Bandgap
- OsAs2: 0.9 eV
- K7TaAs4: 1.8 eV